| composition | value [GPa], experimental |
|---|---|
| Te (Im-3m, bcc Te-IV): Te-III to bcc Te-IV | 29 |
| GaAs (F-43m, 300 K): Equilibrium pressure at 300 K of the transition from zinc blende GaAs to GaAs-II (an orthorhombic distortion of rocksalt, not ideal rocksalt), bracketed from rising and falling pressure; uncertainty 1.5 GPa | 12 |